Reported measurements

## UGeS (P4/nmm, down to 4.2 K, by magnetic measurements)
Experimental results
magnetic order: antiferromagnetic